Ce6Si4S17 is a semiconductor with a bandgap of approximately 2.56 eV. CoNb4Si has a bandgap of 0 eV. It is a metal. Ir4Sc5Si10 has a bandgap of 0 eV. It is a metal. How wide is the bandgap in Ca2Si? It's around 0.9 eV.